Consider NaInS1.5Se0.5, which has a band gap of 2.89 eV. The band gap of CePd2In is 0 eV, as it is metallic. How wide is the band gap in Al0.44In0.56P? It's 2.33 eV. $E_g$(InF3) = 8.2 eV. Li3InP2 ($E_g$ = 1.99 eV) is a semiconductor. Take the band gap of Ba3In2Cu2Se2O5 to be approximately 1.32 eV.